composition, source, value [muB]
"Sr2Fe2S2OF2 (I4/mmm, powder): Low-temperature ordered moment per Fe atom in antiferromagnetic Sr2F2Fe2OS2, lying in the Fe plane, for the non-collinear two-k structure of perpendicular antiferromagnetic Fe-O-Fe chains that the authors favour (a collinear model fits the diffraction equally, with an average of 2.35 muB)", experimental, 3.3
"FePt (P4/mmm, powder): Ordered magnetic moment per Fe atom in ferromagnetic, near-equiatomic L1_0 FePt with almost perfect chemical order, by neutron powder diffraction (uncertainty 0.1 muB)", experimental, 2.8
"Sr2FeO4 (I4/mmm, powder, 1.8 K): Smallest ordered moment per Fe atom (minor axis of the spin ellipse, along [110]) in the elliptical cycloidal spiral with k = (0.137, 0.137, 0), at 1.8 K in zero field; best-fitting model, with spins in the ab plane", experimental, 1.9
"GaFe3 (Fm-3m): Ordered magnetic moment per Fe atom on the B site (8 Fe nearest neighbours) of ferromagnetic D03 Fe3Ga; experimental value quoted from Kawamiya and Adachi (1982), temperature not stated", experimental, 2.5
"MnGe (P213, powder, 1.8 K): Ordered moment per Mn atom of B20 MnGe at 1.8 K in zero field, refined as a constant-moment helix with k = (0,0.165,0); multi-k hedgehog and meron models fit equally well and give the same root-mean-square moment", experimental, 1.814
"Fe3Pt (Pm-3m, 300 K): Net spin moment of ferromagnetic L12-ordered Fe3Pt at 300 K in a 1 T field, per Fe atom with all of it assigned to Fe and the orbital part excluded; not the low-temperature saturation value", experimental, 2.056
"Mn3Ge (P63/mmc, powder): Ordered moment per Mn atom in the coplanar 120° (inverse triangular) antiferromagnetic state at ambient pressure, extrapolated to 0 K from data taken at 80 K and above", experimental, 2.52
"Al(FeB)2 (Cmmm, powder, 3 K): Antiferromagnetic component, k = (0,0,1/2), of the ordered moment per Fe/Mn site at 3 K, with Mn on 22.8% of the Fe sites; none is seen at 0 or 9.6% Mn", experimental, 0.54